Measured properties

- Cu2WS4 (I-42m, powder): unit cell (experimental) a = 5.444 Å, c = 10.069 Å
- C11H4F4 (P-1, 120 K): unit cell (experimental) 10.79 Å³ per atom
- BaNb0.5Mn0.5O3 (Pm-3m, 300 K): unit cell (experimental) a = 4.102 Å
- FeAs (Pnma, powder, 4 K): unit cell (experimental) a = 5.456 Å, b = 3.328 Å, c = 6.031 Å
- Ti1.038Fe0.912Mn0.05H1.9 (Cmmm): unit cell (experimental) a = 6.239 Å
- KAl3H6S2O14 (R-3m): unit cell (experimental) a = 6.97 Å, c = 17.27 Å, 9.32 Å³ per atom
- C8H7GdNO7 (P-1, 128 K): unit cell (experimental) 10.03 Å³ per atom
- SrLi3GaO4 (P-1, triclinic ordered variant of UCr4C4 type, 296 K): unit cell (experimental) a = 5.82 Å, b = 7.385 Å, c = 9.803 Å